Gap
- LiZnAs: 1.51 eV
- ZnSc₂Se₄: 1.35 eV